Y3Ga5O12 (Eg = 6.6 eV) is an insulator.

YTaO4 is an insulator with a bandgap of about 5.1 eV.

BiSbYO4Cl (Eg = 2.35 eV) is a semiconductor.

The bandgap of YZnAsO is 1.9 eV.

How wide is the bandgap in Ba2YGaTe5? It's 1.08 eV.

The accepted value for the bandgap of Ba2YNbO6 is 3.8 eV.

Take the bandgap of YBa2Cu3O6 to be approximately 1.7 eV.

The conduction band of Y3Fe5O12 lies 2.8 eV above its valence band.

YCu2 has no bandgap: it is a metal.

Ge5Ir3Y2 is a metallic conductor, and has no bandgap.